Laboratory data

composition, source, value [muB per Cr atom]
Cr2CdS4 (Fd-3m): Approximate saturated magnetic moment per Cr atom in the ferromagnetic ground state of CdCr2S4 (Cr spins parallel), experimental, 3